Some typical values of the band gap are 1.6 eV for copper magnesium tin sulfide (Cu2MgSnS4) and 2.3 eV for Mg(ScSe2)2.